- TaSi2 (P6222): Poisson's ratio (measured) 0.1892
- ZnTiNi2Sb2 (F-43m): Poisson's ratio (measured) 0.28
- Fe2SiO4 (Pnma, 295 K): Poisson's ratio (measured) 0.332
- HgSe (F-43m): Poisson's ratio (measured) 0.361
- NbN (Fm-3m, film): Poisson's ratio (measured) 0.275
- Pu (Fddd, at 519 K, by resonant ultrasound spectroscopy, on a polycrystal): Poisson's ratio (measured) 0.242
- InSb (F-43m): Poisson's ratio (measured) 0.298
- Ni3Sn4 (C2/m): Poisson's ratio (measured) 0.33